Ta0.5Hf0.5N0.5O1.5 possesses a band gap of around 2.27 eV.

The valence and conduction bands of hafnium triselenide (HfSe3) are separated by about 1.02 eV.

NaHfCuS3 possesses a band gap of 1.5 eV.

HfZn2 is a metallic conductor, and has no band gap.

Hafnium (Hf) is a metal, with no band gap.

For HfS0.8Se1.2, the band gap is around 1.54 eV.